Laboratory data

Experiment gives Rb2NaAlF6 (Fm-3m) a unit cell of a = 8.31 Å. Experiments find that RbAuS (Cmcm) has a unit cell of a = 6.64 Å, b = 8.12 Å, c = 6.6 Å, 29.6 Å³ per atom. Experiment gives Zn2NI (Pnma) a unit cell of a = 6.36 Å. Experiment gives H4NClO (P21/c) a unit cell of 9.8 Å³ per atom. Experiment gives La2Rh3Ga (R-3m, polycrystal) a unit cell of c = 12.15 Å. Experiments find that TiH8C2NOF5 (P-1, 293 K) has a unit cell of 9.1 Å³ per atom. Experiment gives C (Immm) a unit cell of a = 9.03 Å, b = 9.08 Å, c = 15.08 Å, 10.3 Å³ per atom. Experiments find that Yb2Ti2O7 (Fd-3m, powder, cubic pyrochlore, 15 K) has a unit cell of a = 10 Å. Experiments find that Pt3Rh4 (Fm-3m) has a unit cell of a = 3.86 Å. Experiment gives Te4Mo3 (R-3, 293 K) a unit cell of a = 10.18 Å, c = 11.67 Å, 24.9 Å³ per atom. Experiments find that TaF5 (C2/m) has a unit cell of 14.2 Å³ per atom. Experiments find that FeTe0.7Se0.3 (P4/nmm) has a unit cell of a = 3.81 Å, c = 6.12 Å. Experiment gives Ni0.98Co0.02Sb0.77As0.18Bi0.05S (P213) a unit cell of a = 5.91 Å. Experiment gives ThRh (Cmcm) a unit cell of a = 3.87 Å, b = 11.24 Å, c = 4.22 Å. Experiment gives CsCa0.98Tm0.02Br1.5I1.5 (Pm-3m) a unit cell of a = 5.91 Å. Experiment gives Al2MnCo (Pm-3m) a unit cell of a = 2.91 Å. Experiment gives YbAl3 (Pm-3m, powder) a unit cell of a = 4.2 Å. Experiments find that ScAl2 (Fd-3m, powder) has a unit cell of a = 7.58 Å. Experiment gives PrAl2Si2 (P-3m1, powder) a unit cell of a = 4.21 Å, c = 6.84 Å. Experiments find that KAs4BrO6 (P6/mmm) has a unit cell of a = 5.26 Å, c = 8.97 Å, 17.9 Å³ per atom. Experiments find that Ba2CoB6O12 (R-3) has a unit cell of a = 7.07 Å, c = 16.74 Å, 11.5 Å³ per atom. Experiments find that Ba4Ir3O10 (Cmce) has a unit cell of a = 5.78 Å, b = 13.34 Å, c = 13.22 Å, 15.0 Å³ per atom. Experiments find that YbSbPd (F-43m) has a unit cell of a = 6.47 Å, 22.6 Å³ per atom. Experiments find that MnSe (P63mc) has a unit cell of a = 4.12 Å, c = 6.72 Å, 24.7 Å³ per atom. Experiment gives C7H4Br (P21, 223 K) a unit cell of 11.7 Å³ per atom. Experiments find that Na2PS3 (C2/m) has a unit cell of a = 6.72 Å, b = 11.22 Å, c = 7.54 Å. Experiment gives Sr3P4 (Fdd2) a unit cell of a = 14.3 Å, b = 17.37 Å, c = 5.84 Å. Experiments find that Ba2Nd2Fe4O11 (Pmna) has a unit cell of a = 15.54 Å, b = 3.91 Å, c = 7.98 Å, 12.7 Å³ per atom. Experiment gives Zr0.9Eu0.1O1.95 (P42/nmc, doped, tetragonal) a unit cell of a = 3.61 Å, c = 5.2 Å. Experiments find that K3AuSe2 (R-3c) has a unit cell of a = 8.9 Å, c = 18.09 Å, 34.5 Å³ per atom. Experiments find that Al9.6Co20.4Cu9.6Fe20.4Ni40 (Fm-3m, fcc solid solution) has a unit cell of a = 3.58 Å. Experiments find that MnO2 (Pnma) has a unit cell of a = 9.32 Å, b = 2.85 Å, c = 4.46 Å, 9.9 Å³ per atom.